La₂CrO₆ and Ti0.993V0.007O2 have bandgaps of 2.39 and 3.18 eV, respectively.

The valence and conduction bands of LaSbSe₂O are separated by about 1.0 eV.

The bandgap in CdSiO₃ amounts to approximately 5.1 eV.

What is the bandgap of Ba₂InO₃F? It is about 4.28 eV.

The bandgap is 3.86 eV in Ag₂SO₄, against 2.3 eV in UO₃.

CsVO₃ is a wide-gap material whose bandgap is 3.1 eV.

Another example is C₅H₆ClN₃O₂, with a bandgap of around 2.87 eV.

The bandgap in Te₂V₂O₉ amounts to 2.0 eV.